The gap of Ba₂La₂Zn(WO₆)₂ is 3.75 eV. Going from Ca₂FeClO₃ to Al₂O₃ (sapphire), the gap rises from 2.19 eV to 9.0 eV. Pr₂TeO₂ is a semiconductor with a gap of about 2.6 eV. For Lu0.5Er0.5VO4, $E_g$ = 3.68 eV. PrScO₃ is known to have a gap of 4.74 eV.